As measured, Fe3CoNi (Im-3m, load 0.98 N) is found to have a Vickers hardness of 2.81 GPa.
Ag3Sb (Pmm2, load 0.98 N) was studied experimentally, and its Vickers hardness equals 1.5 GPa.
UB2 (P6/mmm) was studied experimentally, and its Vickers hardness equals 14.8 GPa.
As measured, TiBe12 (I4/mmm, polycrystal, 99% dense, load 0.98 N) is found to have a Vickers hardness of 13.2 GPa.